When PbCl2 (Pnma, at 298 K) is measured, the formation enthalpy is -359.5 kJ/mol.